Kr exhibits a forbidden gap of 11.61 eV. K₃Ta₃B₂O₁₂ is known to have a forbidden gap of 4.0 eV. What is the forbidden gap of K₂Cd₂Te₃? It is around 1.93 eV. Consider K₂La₂Ti₃O₁₀, which has a forbidden gap of 3.6 eV. For Bi₂K, the forbidden gap is zero. E_g(K₂SiF₆) = 9.6 eV. KBiFe₂O₅ has a 1.6 eV forbidden gap. K₂ZnSe₂ is a wide-gap material with a forbidden gap of 3.4 eV. What is the forbidden gap of KHg₂? It has none, as it is a metal. It takes around 1.46 eV to lift an electron across the forbidden gap of KCu₃S₂.